What is the band gap of CsTe2O6? It is around 1.36 eV. The conduction band of SmInO3 lies 4.12 eV above its valence band. The accepted value for the band gap of AgIO3 is 3.4 eV. The band gap of KOs2O6 is 0 eV, as it is metallic. BiFeWO6 is characterized by a band gap of 2.35 eV. It takes 0.89 eV to lift an electron across the band gap of BiCuOS0.5Se0.5.